The bandgap of chromium disilicide (CrSi₂) is 0.35 eV. LaSi₁₀ has a bandgap of 0 eV. It is a metal. Consider SrMg₃SiN₄, which has a bandgap of around 3.9 eV. Ce₂Rh₃Si₅ is a metal ($E_g$ = 0 eV).